Band gap
- Y3Ni: 0 eV
- YNi4B: 0 eV